Take the band gap of Sr2CaWO6 to be 3.6 eV. La2CaB10O19 is an insulator with a band gap of around 8.3 eV. E_g(PbVO2(SeO3)F) = 2.69 eV. For LaVO3, E_g = 1.1 eV.